Another example is BaZr0.92Fe0.08O3, with a gap of 3.2 eV.

BaMnSnS₄ is a semiconductor. Its gap is 1.9 eV.